| Crystal | $E_g$ (eV) |
|---|---|
| IrCr3 | 0 |
| Cr3Os | 0 |
| HoFe0.5Cr0.5O3 | 1.94 |
| Bi2CrO6 | 2.05 |